Table 8. Band gap of some solids
Material	E_g (eV)
MgSiO3	8.8
Cu1.97Zn0.98Ge0.09Si0.93Se4	2.04
Mn3Si	0
Cu2.06Zn1.02Ge0.57Si0.41Se4	1.54
Y2SiO5	6.69
TiSiRu2	0.24
LaSi5	0
ScRuSi	0
Mg2SiO4	8.7
CaPtSi3	0